Eg(Ba2Ca(BO2)6) = 6.97 eV.

Ba1.8H2.6I is known to have a forbidden gap of 3.1 eV.